formula, source, highest zone-centre phonon [cm⁻¹]
YVO4 (I41/amd), measured, 892
Mg2As1.6P0.4O7 (C2/m), measured, 1190
"Nd2CuO4 (I4/mmm, 300 K)", measured, 510
"BaReH9 (P63/mmc, powder)", measured, 1991
"BaZrO3 (Pm-3m, ceramic, cubic perovskite)", measured, 520
"Li2MnO3 (C2/m, powder, monoclinic layered)", measured, 615
"Zn0.48Mn0.52Se (F-43m, 80 K)", measured, 219.6
"GeO2 (P42/mnm, rutile-type, 300 K)", measured, 873
"Ba2CaMoO6 (Fm-3m, powder)", measured, 802
"AgCN (R3m, powder)", measured, 2164
"HoNbO4 (C2/c, powder, fergusonite, monoclinic)", measured, 814
"VAg(PSe3)2 (C2, 295 K)", measured, 511
Ni3S4 (Fd-3m), measured, 375
Zr1.0104Hf0.0097Si0.9709P0.0073O4 (I41/amd), measured, 1009
CaIr0.5Pt0.5O3 (Cmcm), measured, 692
"Cu2PHO5 (Pnnm, powder)", measured, 3471
"CeH3(CO2)3 (R3m, nanostructure)", measured, 2910
"KTaO3 (Pm-3m, powder, 300 K)", measured, 543
"ZrS3 (P21/m, monoclinic ZrS3 type)", measured, 527
"Ge0.94Sn0.06 (Fd-3m, diamond cubic alloy, 300 K)", measured, 297.1
Sr2Cu(ClO)2 (I4/mmm), measured, 525
Sr2Fe0.5Ni0.5TeO6 (C2/m), measured, 755
"Ge0.915Sn0.085 (Fd-3m, diamond cubic, biaxially strained, 300 K)", measured, 294.6
"Hg0.8Cd0.2Te (F-43m, 300 K)", measured, 151.5